Another example is BaTeH2(OF2)2, with a band gap of 5.9 eV. The accepted value for the band gap of BaZr0.96Fe0.04O3 is 3.4 eV. The band gap of BaZn2As2 (0.23 eV) is narrower than that of Ba2YInTe5 (1.36 eV).